Going from Li0.2Na0.8AsSe2 to Li2HfTeO6, the band gap rises from 1.57 eV to 3.98 eV.

Take the band gap of Li2PbSiS4 to be around 2.51 eV.

Lithium magnesium germanate is an insulator with a band gap of 5.47 eV.

Lithium iodide has a band gap of 6.1 eV.

Li0.95Zn0.05Ge1.95Ga0.05N3 exhibits a band gap of around 3.81 eV.